For BaZnBO3F, $E_g$ = 5.56 eV. The valence and conduction bands of Zn5CdSe6 are separated by 2.43 eV. For Cu1.95Zn1.1Sn0.96Se4, the band gap is around 1.01 eV. V2Zn3O8 is known to have a band gap of 2.96 eV. What is the band gap of ZnGaTe2? It is 1.2 eV. ZnYb2S4's band gap is 2.5 eV.